Laboratory data

Experiments find that ZrFe2 (Fd-3m) has a unit cell of a = 7.07 Å.
Experiment gives NaPH3C2N3O4 (P21/c) a unit cell of 10.2 Å³ per atom.
Experiment gives LiPd2Pb (Fm-3m) a unit cell of a = 6.38 Å, 16.3 Å³ per atom.
Experiments find that Ag2SeO4 (Fddd) has a unit cell of a = 6.05 Å, b = 10.39 Å, c = 13 Å, 14.6 Å³ per atom.
Experiment gives YPbAu (F-43m) a unit cell of a = 6.73 Å, 25.4 Å³ per atom.
Experiment gives GdFeC2 (Amm2, polycrystal) a unit cell of a = 3.69 Å, b = 4.56 Å, c = 6.01 Å.
Experiment gives Cs2MnBi2S5 (Pnma, 153 K) a unit cell of a = 15.83 Å, b = 4.15 Å, c = 18.37 Å.
Experiments find that LiInSe2 (I-42d, powder) has a unit cell of a = 5.81 Å, c = 11.81 Å.
Experiments find that LaNiAs (P63/mmc) has a unit cell of a = 4.16 Å, c = 16.36 Å.
Experiments find that Dy2O2Se (P-3m1, 100 K) has a unit cell of c = 6.79 Å.
Experiments find that PbC2(SN)2 (C2/c) has a unit cell of a = 9.66 Å, b = 6.54 Å, c = 8.25 Å.
Experiments find that TlGaTe2 (I4/mcm) has a unit cell of a = 8.43 Å, c = 6.87 Å, 30.5 Å³ per atom.
Experiment gives NaNiF3 (Pnma, powder) a unit cell of b = 7.7 Å.
Experiment gives TiO2 (I41/amd, 298 K) a unit cell of a = 3.78 Å, c = 9.51 Å, 11.4 Å³ per atom.
Experiment gives BeH2 (Ibam) a unit cell of a = 4.16 Å, b = 9.08 Å, c = 7.71 Å, 8.1 Å³ per atom.
Experiments find that C5H14ClNOS (P-1, 296 K) has a unit cell of 9.5 Å³ per atom.
Experiments find that Fe2Cu3Se6O18 (P21/c, 293 K) has a unit cell of 13.2 Å³ per atom.
Experiments find that Rb2NaSc0.97Cr0.03F6 (Fm-3m) has a unit cell of a = 8.61 Å.
Experiments find that USi2Rh2 (I4/mmm) has a unit cell of a = 4.01 Å, c = 10.02 Å, 16.1 Å³ per atom.
Experiment gives NaLi2PO4 (Pnma, powder, orthorhombic, Pmnb setting) a unit cell of a = 6.88 Å, b = 9.98 Å, c = 4.93 Å.
Experiments find that PbSeO4 (Pnma) has a unit cell of a = 8.59 Å, b = 5.63 Å, c = 7.13 Å, 14.4 Å³ per atom.
Experiments find that CeRu2Ge2 (I4/mmm, powder, 1.5 K) has a unit cell of a = 4.26 Å.
Experiment gives Al2Si2PbO8 (P-3, powder) a unit cell of a = 5.25 Å.
Experiments find that PaCl5 (C2/c) has a unit cell of 30.4 Å³ per atom.